{"formula": "Ga2O3 (C2/m, for ⁶⁹Ga at the four-coordinate site, the larger coupling, by solid-state NMR, on a powder, for Ga)", "source": "experimental", "quadrupole coupling [MHz]": 17.4}
{"formula": "SrZrO3 (Pnma, for ⁸⁷Sr, by nuclear magnetic resonance, for Sr)", "source": "experimental", "quadrupole coupling [MHz]": 31.2}
{"formula": "MgB2 (P6/mmm, for ¹¹B, by nuclear magnetic resonance, for B)", "source": "experimental", "quadrupole coupling [MHz]": 1.69}
{"formula": "La2O3 (P-3m1, for ¹³⁹La, by nuclear magnetic resonance, on a powder, for La)", "source": "experimental", "quadrupole coupling [MHz]": 59}